Band gap
- Lu0.5Nd0.5VO4: 3.65 eV
- ScV0.1P0.9O4: 4.24 eV
- VNi₂Al: 0 eV
- ScV₆Sn₆: 0 eV
- V: 0 eV
- VRe₃: 0 eV
- YVO₃: 1.7 eV
- Bi0.6Dy0.4VO4: 2.62 eV
- K₂V₃O₈: 0.5 eV
- V₅O₉: 0.2 eV